For CsInSnS4, Eg = 2.92 eV.

CsSmGeSe4 is a semiconductor whose band gap is 2.2 eV.

Cs2TeI6 is a semiconductor. Its band gap is about 1.5 eV.

The conduction band of Cs3Bi2Cl9 lies approximately 3.28 eV above its valence band.

CsNdTa2O7 is known to have a band gap of 4.4 eV.

CsCdAuS2 (Eg = 3.06 eV) is a wide-gap material.